formula	unit cell (measured)
TiC0.3N0.7 (Fm-3m, 298 K)	a = 4.271 Å
Dy2Ni2Sn (P4/mbm)	a = 7.303 Å, c = 3.691 Å
Zn6Sb5 (R-3c)	a = 12.231 Å, c = 12.417 Å, 24.37 Å³ per atom
UI4O15 (Pbcn, 193 K)	a = 8.335 Å, b = 7.659 Å, c = 20.899 Å, 16.68 Å³ per atom
VZnSe2O7 (P21/c, 293 K)	14.12 Å³ per atom
LiFeCr4O8 (I-4m2, powder, tetragonal, 3.5 K)	a = 5.858 Å, c = 8.243 Å
YbB12 (Fm-3m, 100 K)	a = 7.46 Å, 7.98 Å³ per atom
Cr2CdO4 (Fd-3m)	a = 8.567 Å, 11.23 Å³ per atom
RuS1.92 (Pa-3)	a = 5.63 Å
CsVOF3 (Pbam, 150 K)	a = 9.004 Å, b = 11.703 Å, c = 3.909 Å, 17.16 Å³ per atom
RbErS2 (R-3m)	a = 4.026 Å, c = 22.802 Å
GdI3 (R-3, powder)	c = 20.83 Å
CsCaCl3 (Pm-3m, powder, cubic perovskite, 260 K)	a = 5.399 Å
TePb (Fm-3m)	a = 6.473 Å, 33.90 Å³ per atom
TlFe3Te3 (P63/m)	a = 9.35 Å, c = 4.223 Å, 22.84 Å³ per atom
Pt0.8Mo0.2 (Fm-3m, nanostructure)	a = 3.91 Å